InSb (F-43m, film, 295 K): Decrease of the band gap (absorption edge) at room temperature per 1% of Sb replaced by Bi, up to 2.4% Bi; positive means the gap narrows (approximate) by measurement -> value 35 meV per % Bi
InSb (F-43m, 300 K): Decrease of the band gap of bulk InSb at 300 K per 1% of Sb atoms replaced by Bi (approximate; positive means the gap narrows) by measurement -> value 30 meV per % Bi
InSb (F-43m, film, 83 K): Decrease of the band gap (photoluminescence peak) at 83 K per 1% of Sb replaced by Bi, for 0.8 to 1.5% Bi; positive means the gap narrows (approximate) by measurement -> value 29 meV per % Bi